The band gap is 1.15 eV for Sr3SbN, 7.6 eV for SrAl12O19, 2.7 eV for SrGeO3 (Pm-3m), 3.66 eV for Sr2ZnO2Cl2, 0.4 eV for Sr(RuO3)2 and 0 eV for SrPd2Sb2.